Another example is BiOBr0.125I0.875, with an energy gap of 1.75 eV. Cs2TiBr2I4 is characterized by an energy gap of approximately 1.04 eV. Silver periodate is known to have an energy gap of 1.69 eV. With an energy gap of around 2.8 eV, Tl4CdI6 is a semiconductor. The valence and conduction bands of Cs2TiI2Br4 are separated by about 1.38 eV. What is the energy gap of AsI3(S8)3? It is 2.31 eV. Ba1.8H2.6I is known to have an energy gap of about 3.1 eV. Pb3.0SBr1.2I2.8 possesses an energy gap of 2.26 eV. Eg(Cs3ZnI5) = 4.33 eV. Consider SnSe0.67S0.3I0.03, which has an energy gap of around 0.97 eV.